Values from experiment

Sr2LiScB4O10 (P21/c) was studied experimentally, and its unit cell equals 11.1 Å³ per atom.

As measured, CuH5C5N4 (Pca21, 298 K) is found to have a unit cell of a = 11.54 Å, b = 6.79 Å, c = 8.31 Å, 10.8 Å³ per atom.

Co2PH2CO7 (P21/c, 293 K) was studied experimentally, and its unit cell equals 10.1 Å³ per atom.

As measured, RbFe2S3 (Cmcm, powder) is found to have a unit cell of a = 9.22 Å, b = 11.24 Å, c = 5.45 Å.

As measured, Sc2MnS4 (Fd-3m, powder, 295 K) is found to have a unit cell of a = 10.62 Å.

CsK2Mn3P4ClO14 (P2/c, 293 K) was studied experimentally, and its unit cell equals 15.3 Å³ per atom.

As measured, OsS2 (Pa-3) is found to have a unit cell of a = 5.62 Å, 14.8 Å³ per atom.

As measured, C4H9O5N (P212121, 293 K) is found to have a unit cell of a = 5.59 Å, b = 9.82 Å, c = 11.81 Å, 8.5 Å³ per atom.

As measured, GeS (Pnma) is found to have a unit cell of a = 10.44 Å, b = 3.65 Å, c = 4.3 Å, 20.5 Å³ per atom.

LiNi2P2 (I4/mmm) was studied experimentally, and its unit cell equals a = 3.76 Å, c = 9.2 Å, 13.0 Å³ per atom.

Se (P21/c, 150 K) was studied experimentally, and its unit cell equals a = 9.04 Å, b = 8.97 Å, c = 14.52 Å.

GeO2 (P42/mnm) was studied experimentally, and its unit cell equals a = 4.4 Å, c = 2.86 Å, 9.2 Å³ per atom.

As measured, Yb1.70Ni21B6 (Fm-3m) is found to have a unit cell of a = 10.62 Å.

As measured, C2H4N2Br (P21/c, 173 K) is found to have a unit cell of 11.9 Å³ per atom.

As measured, Lu2O3 (I213) is found to have a unit cell of a = 10.39 Å, 14.0 Å³ per atom.

As measured, Cu2Te2Br2O5 (P-4, powder, 25 K) is found to have a unit cell of a = 7.78 Å, c = 6.37 Å.

Dy2V2O7 (Fd-3m) was studied experimentally, and its unit cell equals a = 10.04 Å.

As measured, C3H3O4N2F2 (P21/c, 293 K) is found to have a unit cell of 10.5 Å³ per atom.

CsFe2Se3 (Cmcm, powder, 300 K) was studied experimentally, and its unit cell equals a = 9.84 Å.

Bi0.35Y0.65VO4 (I41/amd, 295 K) was studied experimentally, and its unit cell equals a = 7.17 Å, c = 6.35 Å.

As measured, LiFe2F6 (P42nm) is found to have a unit cell of a = 4.68 Å, c = 9.32 Å, 11.3 Å³ per atom.

K3GdSi2O7 (P63/mcm) was studied experimentally, and its unit cell equals a = 9.94 Å, c = 14.43 Å, 15.8 Å³ per atom.

As measured, NaCl (Fm-3m, 298 K) is found to have a unit cell of a = 5.64 Å, 22.4 Å³ per atom.

CuAsSe2 (R3m, film) was studied experimentally, and its unit cell equals a = 4.05 Å, c = 19.72 Å.

As measured, C4H3Br2 (P21/c, 100 K) is found to have a unit cell of 14.4 Å³ per atom.

BaGe0.09Ti0.91O3 (P4mm, tetragonal perovskite, 300 K) was studied experimentally, and its unit cell equals a = 3.99 Å, c = 4.03 Å.

As measured, CaTi4(CoO4)3 (Im-3, powder) is found to have a unit cell of a = 7.44 Å.

K3TbSi2O7 (P63/mcm) was studied experimentally, and its unit cell equals a = 9.89 Å, c = 14.39 Å, 15.6 Å³ per atom.

TiH5C5Cl3 (P21/m, 296 K) was studied experimentally, and its unit cell equals 14.7 Å³ per atom.

YCo6Ge6 (P6/mmm, 295 K) was studied experimentally, and its unit cell equals a = 5.1 Å.

AlCoCrFeNi (Pm-3m, B2 (ordered bcc)) was studied experimentally, and its unit cell equals a = 2.88 Å.

As measured, CaPdIn2 (Cmcm) is found to have a unit cell of a = 4.44 Å, b = 10.38 Å, c = 7.81 Å.